Be5Os
Bandgap: 0 eV

silver bismuth selenide (AgBiSe2)
Bandgap: 0.6 eV